For zirconium titanate (ZrTiO4), the band gap is 3.65 eV. Take the band gap of Ga1.8In0.2O3 to be 4.36 eV.